The accepted value for the band gap of nickel dibromide is around 3.5 eV. Ni2Mo3O8 possesses a band gap of 1.7 eV. Neon (Ne) (Eg = 21.58 eV) is an insulator. Nd4(GeS4)3 is a semiconductor whose band gap is 2.62 eV. It takes 0.48 eV to lift an electron across the band gap of neodymium ditelluride. For Nd4InSbS9, Eg = 2.12 eV. The band gap of NdCuO2 is approximately 3.14 eV. Neodymium indium oxide's band gap is 4.13 eV. NdVO4 (zircon) is a wide-gap material with a band gap of 3.72 eV. Neodymium monoselenide (NdSe) is a metal (Eg = 0 eV).